For Cu1.97Zn0.98Ge0.09Si0.93Se4, the band gap is 2.04 eV. Another example is SrZnSnSe4, with a band gap of approximately 2.14 eV. Going from Cd4SiSe6 to CsH3(SeO3)2, the band gap rises from 1.95 eV to 4.77 eV. The band gap of Pd3Bi2Se2 is 0 eV, as it is metallic. Cu2OSeO3 is known to have a band gap of 2.5 eV.